Some typical values of the band gap are 1.14 eV for Y2Cl3 and 2.5 eV for Cs2Tl2Cl6.